SrTi(PO4)2
Band gap: 3.6 eV

thulium(III) oxide
Band gap: 5.4 eV

dysprosium oxide chloride (DyOCl)
Band gap: 5.72 eV

Na3C3N3O3
Band gap: 5.06 eV

neodymium indate (NdInO3)
Band gap: 4.13 eV

tantala (Ta2O5)
Band gap: 4.0 eV